Experimental results

compound	value (measured) [muB per Ge atom]
Fe (Im-3m): Slope of the mean atomic saturation moment of bcc iron against Ge atomic fraction, that is, the change in total moment for each Fe atom replaced by Ge (negative means the moment falls; less steep than simple dilution)	-1.4